The band gap is 4.63 eV for Cs2SnCl5.77Br0.23, 2.21 eV for Cd4P2Cl3, 8.7 eV for NaCl, 2.95 eV for Cs3Sb0.26Bi1.74Cl9, 2.5 eV for Pb4SCl6 and 2.5 eV for Bi2YO4Cl.